Consider CeClO, which has a band gap of about 3.05 eV.

The band gap in SnO2 amounts to 3.6 eV.